Table 4. Band-gap energy of some solids
Material	E_g (eV)
lithium zinc nitride (LiZnN)	1.98
C₈H₂₂N₂O₂₀	4.01
lanthanum tantalum oxynitride (LaTaON₂)	2.0
Al₂₃O₂₇N₅	6.2